Band gap
- As: 0.3 eV
- CaKFe4As4: 0 eV
- Hg3AsSe4I: 2.13 eV
- GaAs: 1.42 eV
- LiAsSe2: 1.06 eV
- PtAs2: 0.5 eV
- SiAs: 1.45 eV
- YZnAsO: 1.9 eV
- AlAs: 2.16 eV
- NiAs: 0 eV